For Pb5Sb4S11, the band gap is around 1.32 eV.

Cs3Sb0.48Bi1.52Cl9 (Eg = 2.88 eV) is a semiconductor.